Cd0.95Be0.05Te
Gap: 1.64 eV

FeBe2
Gap: 0 eV

RuBe2
Gap: 0 eV

ReBe22
Gap: 0 eV

BeSe
Gap: 4.2 eV

BeO
Gap: 10.6 eV

Cd0.9Be0.1Te
Gap: 1.72 eV

Be22Mo
Gap: 0 eV

Be2SiO4
Gap: 8.5 eV

MoBe12
Gap: 0 eV